GeO2 (rutile) has a wider gap (4.68 eV) than Li0.5Zn0.5Ge1.5Ga0.5N3 (3.27 eV).